Laboratory data

composition & method & value [GPa] \\
\hline
NaV2O5 (Pmmn, powder, 295 K): Approximate hydrostatic pressure at which the reversible transition from the orthorhombic Pmmn phase to a pseudotetragonal monoclinic phase starts, on compression at room temperature & experiment & 25 \\